| Compound | Eg (eV) |
|---|---|
| Li₅AlSe₄ | 3.65 |
| Ag₂BaSnSe₄ | 1.42 |
| Tl₄GeSe₄ | 1.6 |
| SnS1.6Se0.4 | 1.9 |
| BaZnGeSe₄ | 2.46 |
| CuSe₂Cl | 1.45 |
| Hg₃Se₂Br₂ | 2.22 |
| molybdenum(IV) selenide | 1.1 |
| lead(II) selenide (PbSe) | 0.27 |
| Ga0.90In0.10Se | 1.92 |